The bandgap is 2.2 eV for Sr3Fe2Cl2O5, 0 eV for CeFeGe3, 1.44 eV for K2Fe4O7 and 0 eV for FeTi.